Tb4O4Se3
Band gap: 1.38 eV

Tl2SiSe3
Band gap: 2.1 eV

KPAuSe3
Band gap: 1.93 eV

Sr1.31Pb0.69GeSe4
Band gap: 1.65 eV